Going from cobalt triphosphide to K₄GeP₄S₁₂, the band gap rises from 0.43 eV to 3.0 eV. It takes 2.02 eV to lift an electron across the band gap of Cs₂FeP₂Se₆. Dimanganese phosphide is a metallic conductor, and has no band gap. For In₃As₂P, the band gap is 0.7 eV. Eg(RbPAuSe₃) = 1.95 eV.